Table 2. Gap of some solids
Material	Eg (eV)
CeIrSi3	0
Ca2Si	0.9
Ce5Si3	0
YPd2Si2	0